ZrAl3
Band gap: 0 eV

Y4AlSiNO8
Band gap: 4.56 eV

AlAs
Band gap: 2.16 eV

CeIrAl4Si2
Band gap: 0 eV

BaAl2S4
Band gap: 4.1 eV

CuAlS2
Band gap: 3.5 eV

CuAl0.5Ga0.5O2
Band gap: 2.84 eV

LaAlGe
Band gap: 0 eV

PrV2Al20
Band gap: 0 eV

Al4SiO8
Band gap: 7.7 eV